Tc2Zr is a metal, with no bandgap. ZrNb6 is a metal, with no bandgap. Zirconium nitride (ZrN) has a bandgap of 0 eV. It is a metal. The bandgap of barium zirconium trisulfide (BaZrS3) (1.81 eV) is narrower than that of BaZr0.92Fe0.08O3 (3.2 eV). Ba2ZrTiO6's bandgap is around 3.3 eV.